Consider RbWTaO6, which has a bandgap of about 3.8 eV. What is the bandgap of VO2? It is approximately 0.65 eV. KVO3 has a wider bandgap (3.1 eV) than Cu2V2O7 (2.2 eV).